Experimental results

By experiment, one obtains for Fe0.99Mg0.01CO3 (R-3c) an elastic constant C14 of 14 GPa.